BiOBr0.875I0.125 (E_g = 2.0 eV) is a semiconductor. Take the band gap of BiOBr0.375I0.625 to be 1.76 eV. SnBr2 is a wide-gap material whose band gap is around 3.4 eV. AgBr (E_g = 2.6 eV) is a semiconductor.